Na₆CdS₄ exhibits a band gap of around 2.92 eV.

What is the band gap of NaSn₂As₂? It has none, as it is a metal.

Cs₂NaInCl₆ is a wide-gap material. Its band gap is around 4.9 eV.

NaAl₁₁O₁₇ has a band gap of approximately 6.0 eV.

NaVO₃ is a wide-gap material with a band gap of approximately 3.1 eV.

The band gap of NaBrO₃ is about 4.85 eV.